Fe3PO4O3 (R3m, at a low temperature, by ⁵⁷Fe Mössbauer spectroscopy, on a polycrystalline sample, for Fe) | measured | hyperfine field 48 T